What is the band gap of rhenium trioxide? It has none, as it is a metal. The band gap of Al₆Re is 0 eV, as it is metallic. For rhenium disilicide (ReSi₂), the band gap is 0.13 eV. The band gap of NbRe is 0 eV, as it is metallic. For rhenium, the band gap is zero. Re₇B₃ is metallic, so its band gap is 0 eV.